TbCo9Si4 is metallic, so its forbidden gap is 0 eV.

Ce2Rh3Si5 is a metal, with no forbidden gap.

LaPd2Si2 is a metal ($E_g$ = 0 eV).

The forbidden gap of LaIrSi3 is 0 eV, as it is metallic.

Consider Tl2SnSe3, which has a forbidden gap of approximately 1.3 eV.

The forbidden gap in AgAlSe2 amounts to 2.55 eV.

Cs2ZnSn3Se8 is characterized by a forbidden gap of around 2.12 eV.

For CsInSn2Se6, $E_g$ = 1.78 eV.

For SrZnSnSe4, $E_g$ = 2.14 eV.

YVSe2O8 is a semiconductor with a forbidden gap of approximately 2.7 eV.